Reported measurements

| formula | value [degC per at.% Nb], measured |
|---|---|
| TiPd (Pmma): Average change in the B2 to B19 martensite start temperature of TiPd per at.% Nb (of all atoms) put in place of Ti, from 0 to 5 at.%; negative means Nb lowers it | -20 |